Pb0.8Sn0.2Te
Forbidden gap: 0.2 eV

Pb2MoO5
Forbidden gap: 4.25 eV

Pb14As6S23
Forbidden gap: 1.38 eV

Pb7S2Br10
Forbidden gap: 2.0 eV

PbFe0.5Nb0.5O3
Forbidden gap: 2.67 eV

Pb
Forbidden gap: 0 eV